TaGe0.5Si1.5
Band gap: 0 eV

Ta
Band gap: 0 eV

TaFe2
Band gap: 0 eV

PbTa4O11
Band gap: 3.8 eV

TaSi2
Band gap: 0 eV

Hg2Ta2O7
Band gap: 1.8 eV

TaON (P21/c)
Band gap: 2.4 eV

TaPdTe5
Band gap: 0 eV

CoTa3S6
Band gap: 0 eV

TaS3
Band gap: 0.14 eV